Table 1. Band gap of some solids
Material	$E_g$ (eV)
BiO2	2.0
Tl3Bi3(PS4)4	1.88
Cs4Cd(BiCl6)2	3.2
Au2Bi	0
Ba2TbBiO6	0.92
RuBi3	0